PtGe₂ has a bandgap of 0 eV. It is a metal. Ru₂Ge₃ (high-temperature) possesses a bandgap of approximately 0.34 eV. The accepted value for the bandgap of Co₂Ge₃Te₃ is 0.77 eV. BaAlGe is a metallic conductor, and has no bandgap. It takes around 3.75 eV to lift an electron across the bandgap of Li₂SrGeS₄. Consider Y6Ge2.5S14, which has a bandgap of 1.71 eV. The conduction band of Ge0.8Si0.2 lies 0.86 eV above its valence band. AgAlGeSe₄ exhibits a bandgap of 2.02 eV. The bandgap of Eu₂ZnGe₂S₆O is 2.35 eV. UGe₂ is metallic, so its bandgap is 0 eV.